Laboratory data

Experiment gives PbI2 (P-3m1, in the basal plane) a static permittivity of 26.75.
Experiments find that Ba2ZnSi2O7 (C2/c, polycrystal) has a static permittivity of 8.09.
Experiment gives Bi(BO2)3 (C2, along b) a static permittivity of 8.02.
Experiment gives PbTiO3 (P4mm, in the basal plane) a static permittivity of 101.
Experiment gives NaTaO3 (Pnma, polycrystal) a static permittivity of 113.8.
Experiment gives GaAs (F-43m, 4 K) a static permittivity of 12.9.
Experiment gives BiI3 (R-3, along c) a static permittivity of 8.6.
Experiments find that CaF2 (Fm-3m, fluorite, 15 K) has a static permittivity of 6.483.
Experiments find that Bi(BO2)3 (C2, along c) has a static permittivity of 13.95.
Experiment gives KTa0.999Nb0.001O3 (Pm-3m) a static permittivity of 239.
Experiment gives Sr9Ce2Ti12O36 (R-3c, ceramic, trigonal tilted perovskite, A-site deficient, 300 K) a static permittivity of 167.
Experiments find that LaHfO2N (Pnma) has a static permittivity of 30.
Experiments find that ZnAs2 (P21/c) has a static permittivity of 15.
Experiments find that KClO3 (P21/m, 295 K) has a static permittivity of 5.1.
Experiments find that Ba2Sr3Nb4O15 (P-3m1, 95% dense) has a static permittivity of 51.
Experiment gives Ba2Sr3Ta4O15 (P-3m1) a static permittivity of 35.2.
Experiments find that InSe (R3m, layered, in the basal plane) has a static permittivity of 10.3.
Experiments find that SrHfO3 (Pnma, orthorhombic perovskite, 300 K) has a static permittivity of 26.2.
Experiment gives Li3N (P6/mmm, in the basal plane) a static permittivity of 10.5.
Experiments find that Gd2O3 (Ia-3, film) has a static permittivity of 14.
Experiment gives Sb2Te3 (R-3m, along c) a static permittivity of 36.5.
Experiment gives CaO (Fm-3m, 283 K) a static permittivity of 11.8.
Experiment gives Mg4Nb2O9 (P-3c1, powder) a static permittivity of 12.4.
Experiment gives Mn2SiO4 (Pnma, along a) a static permittivity of 10.2.
Experiment gives GaSb (F-43m) a static permittivity of 15.69.
Experiment gives CaCu3Ti4O12 (Im-3) a static permittivity of 85.
Experiments find that SmNbO4 (C2/c, polycrystal, 95.6% dense) has a static permittivity of 17.3.
Experiment gives CsBr (Pm-3m) a static permittivity of 6.5.
Experiments find that Sr3V2O8 (R-3m, polycrystal) has a static permittivity of 12.2.
Experiments find that DyFeO3 (Pnma, along b, 2 K) has a static permittivity of 24.2.
Experiments find that Na0.5Bi0.5TiO3 (R3c, ceramic, rhombohedral perovskite, 10 K) has a static permittivity of 150.
Experiment gives KN3 (I4/mcm, along c) a static permittivity of 5.6.